Table 1. Band gap of some solids
Material	Eg (eV)
Ag2SeO3	3.72
Cs2Nb4O11	3.7
LiNb0.11Ta0.89O3	4.01
Cd0.5Ca0.5O	2.83
Bi12O15Cl6	2.54
BaCoSO	1.3
Ba3(VO4)2	3.8
BaCrO4	2.63
AgInO2	1.92
ScV0.1P0.9O4	4.24